Values from experiment

CaV2O6 (C2/m, powder) by measurement -> static permittivity 10.2
Ca3TaGa1.5Al1.5Si2O14 (P321, in the basal plane, 295 K) by measurement -> static permittivity 15.03
Al2O3 (R-3c, in the basal plane) by measurement -> static permittivity 9.34
Sr3Ti2O7 (I4/mmm, film, Ruddlesden-Popper n=2, in the basal plane, 30 K) by measurement -> static permittivity 62.1
SiC (P63mc, along c, from refractive index data) by measurement -> static permittivity 10.03
Ba2ZnSi2O7 (C2/c, polycrystal) by measurement -> static permittivity 7
Al2O3 (R-3c, alpha, corundum, in the basal plane) by measurement -> static permittivity 9.385